| Compound | Bandgap (eV) |
|---|---|
| YAl₂Si₂ | 0 |
| LaAlGe | 0 |